NaZrCuSe3 is a semiconductor. Its gap is 1.0 eV.

What is the gap of CuAl0.75Ga0.25O2? It is around 3.17 eV.

Take the gap of Cu2Ga4Te7 to be 1.04 eV.

How wide is the gap in EuScCuS3? It's 1.63 eV.

UCu5 has no gap: it is a metal.

The accepted value for the gap of Cu2I2Se6 is 1.95 eV.

Cu0.9Ni0.1 has no gap: it is a metal.

The accepted value for the gap of La5Cu6O4S7 is around 2.0 eV.

CaCuO2 has a wider gap (1.5 eV) than RbHfCuSe3 (1.2 eV).